MgDy₂S₄ is a semiconductor. Its band gap is around 2.38 eV.

MgAl₂S₄ possesses a band gap of approximately 4.14 eV.